ZnTa₂O₆ ($E_g$ = 4.36 eV) is a wide-gap material.

Cd0.9716Zn0.0284Te is a semiconductor. Its band gap is 1.53 eV.